| Crystal | $E_g$ (eV) |
|---|---|
| LaRhP | 0 |
| LaBiFe2O6 | 2.17 |
| LaFS0.51Se0.49 | 2.35 |
| GaLa3 | 0 |
| La0.75Y0.25 | 0 |
| Ir3La | 0 |
| LaSF | 2.8 |
| LaZnAsO | 1.5 |
| LaC2 | 0 |
| Cs2NaLa0.995Ce0.005Br6 | 5.95 |